With an energy gap of approximately 5.1 eV, C4H10N2O4 is an insulator. The valence and conduction bands of Sr2CrNbO6 are separated by approximately 2.36 eV. Bi2FeCrO6's energy gap is about 1.5 eV. The accepted value for the energy gap of Y2O3 is 5.6 eV. Going from Y2Ta2O5N2 to C4H8N2O3, the energy gap rises from 2.2 eV to 4.95 eV. Nd2Hf2O7's energy gap is about 5.0 eV. CeV2BiO8's energy gap is around 1.69 eV. CrOCl's energy gap is 2.8 eV. The valence and conduction bands of Ca2GdSbO6 are separated by approximately 4.7 eV.